The accepted value for the band gap of Cs2TiBr6 is 1.8 eV. K2Ti4O9 is a wide-gap material. Its band gap is 3.54 eV.